Measured properties

Task: give the experimental result for BaAg (Pnma).
Answer: unit cell a = 8.66 Å, b = 4.98 Å, c = 6.65 Å, 35.9 Å³ per atom

Q: What unit cell has been measured for C11H6N2OS3 (P1, 295 K)?
A: 12.5 Å³ per atom.

Task: give the experimental result for Fe2.87GeTe2 (P63/mmc, 295 K).
Answer: unit cell a = 4 Å, c = 16.28 Å

Q: What unit cell has been measured for C6H7O3N3 (P212121, 298 K)?
A: a = 5.9 Å, b = 7.27 Å, c = 17.16 Å, 9.7 Å³ per atom.